For PtS2, $E_g$ = 0.95 eV.

Cu2ZnSn0.1Ge0.9S4 is known to have a band gap of about 2.2 eV.

For Tl4SiS4, $E_g$ = 2.2 eV.

SnS0.4Se1.6 possesses a band gap of 1.41 eV.